| Crystal | E_g (eV) |
|---|---|
| tricopper nitride | 1.75 |
| BaPrCuS3 | 2.1 |
| Cu4SnS4 | 0.92 |
| CuH3C4IN | 2.28 |